Cerium sesquicarbide (Ce2C3) has no band gap: it is a metal.

PrNi2B2C is a metal, with no band gap.

The conduction band of C4H8N2O3 lies approximately 4.95 eV above its valence band.

It takes about 2.2 eV to lift an electron across the band gap of CF0.5.

The conduction band of Bi2O2NCN lies 1.8 eV above its valence band.

PuB2C is a metal, with no band gap.

For C22H14 (P-1), Eg = 1.78 eV.

Niobium monocarbide (NbC) has no band gap: it is a metal.

C18H10Cl2O2S2's band gap is about 2.08 eV.

UB2C is metallic, so its band gap is 0 eV.